Ca2FeClO3 (P4/nmm, with k = (1/2, 1/2, 0), at 4 K, by neutron powder diffraction, on a polycrystal) | measured | magnetic order antiferromagnetic
CrBO3 (R-3c, calcite-type) | measured | magnetic order antiferromagnetic
Ce2CoSi3 (P6/mmm, down to 0.5 K, by magnetic susceptibility) | measured | magnetic order none
NaCrGe2O6 (C2/c, at 1.5 K, by neutron diffraction, on a powder) | measured | magnetic order ferromagnetic
YbBiPt (F-43m, with a propagation vector along [111], at low temperature) | measured | magnetic order antiferromagnetic
SmPt2Cd20 (Fd-3m, cubic CeCr2Al20-type) | measured | magnetic order ferromagnetic
BaNiS2 (P4/nmm, down to 2 K, by magnetisation measurements, on a powder) | measured | magnetic order none
HoAuSn (F-43m, cubic half-Heusler) | measured | magnetic order antiferromagnetic
AlCuHo (P-62m, of the Ho moments, by magnetometry, at low temperature, for Ho) | measured | magnetic order ferromagnetic
GdH3 (P-3c1) | measured | magnetic order antiferromagnetic
RuSb2U (P4/nmm) | measured | magnetic order antiferromagnetic
AgF2 (Pbca, at low temperature) | measured | magnetic order antiferromagnetic